Going from NaVO₃ to YVO₄, the band gap rises from 3.1 eV to 3.7 eV.